Some typical values of the bandgap are 1.27 eV for Na3In2P3, 1.7 eV for SrZn2P2, 3.7 eV for Zn2PN3 and 0.3 eV for P (black).